| Material | $E_g$ (eV) |
|---|---|
| potassium triniobate | 3.7 |
| Cu₃LiSn₂O₆ | 2.2 |
| barium metaniobate | 3.77 |
| Bi₂MoO₆ | 2.7 |
| Bi₃O₄Cl | 2.8 |
| NaBi(WO₄)₂ | 3.47 |
| gadolinium orthoaluminate | 7.08 |
| silver(I) sulfite | 3.31 |
| Bi₂Pd(SeO₃)₄ | 2.06 |
| beryllium aluminium silicate | 8.9 |